Forbidden gap
- UIr3: 0 eV
- UMn2: 0 eV
- UGa2: 0 eV
- URuGa: 0 eV